- RbEu(FeAs)4 (P4/mmm, in the basal plane, 295 K): resistivity (experimental) 230 μΩ cm